Take the energy gap of Li2BaGeS4 to be 3.66 eV. For Ba2AsSbSe5, the energy gap is 1.43 eV. Another example is BaTi(PO4)2, with an energy gap of about 3.8 eV. BaMn2Sb2 possesses an energy gap of approximately 0.41 eV.